Calcium diantimonide (CaSb2) is a metal, with no bandgap.

Sb4Cl2O5 is a wide-gap material with a bandgap of 3.4 eV.

The bandgap in Na2CuSbS3 amounts to 1.8 eV.

V3Sb is a metallic conductor, and has no bandgap.

Consider Ca5In2Sb6, which has a bandgap of approximately 0.64 eV.

NiMnSb is a metallic conductor, and has no bandgap.

It takes around 0.52 eV to lift an electron across the bandgap of Eu(CdSb)2.

For Pb9Sb22S42, the bandgap is about 1.48 eV.

Take the bandgap of Ge8Sb2Te11 to be 0.58 eV.

EuAuSb is a metal (E_g = 0 eV).